Laboratory data

- CrCl3 (P3212): unit cell (measured) a = 6.017 Å, c = 17.3 Å, 22.60 Å³ per atom
- HgSO4 (Pmn21): unit cell (measured) a = 6.572 Å, b = 4.778 Å, c = 4.812 Å, 12.59 Å³ per atom